Another example is PbFe12O19, with a band gap of 2.3 eV.

Pb0.97Sn0.03Se has a 0.24 eV band gap.

The band gap of CsPbBr2.1Cl0.9 is 2.47 eV.

Cu2PbGeS4 is a semiconductor. Its band gap is 1.55 eV.

PbHfO3 is a wide-gap material with a band gap of about 3.4 eV.

Pb2Ti4O9F2 exhibits a band gap of around 3.0 eV.

The conduction band of Pb0.8Sn0.2S lies 1.22 eV above its valence band.

The band gap of Pb3Y is 0 eV, as it is metallic.

GePb4Se5 possesses a band gap of about 0.35 eV.

PbSe0.5Te0.5 has a band gap of 0.3 eV.